The valence and conduction bands of BaZnSnS₄ are separated by 3.25 eV. PdSn₂ is a metallic conductor, and has no band gap. SrSn₄ is a metallic conductor, and has no band gap. Cs₂SnP₂Se₆ is a semiconductor with a band gap of 2.06 eV.